It takes about 1.72 eV to lift an electron across the forbidden gap of KEuSiS₄. K₂EuGeSe₅ exhibits a forbidden gap of 1.84 eV. RbEuAsS₃ has a wider forbidden gap (2.0 eV) than EuGa₂Te₄ (1.1 eV). Going from europium selenide to CsEuAsS₃, the forbidden gap rises from 1.8 eV to 2.0 eV.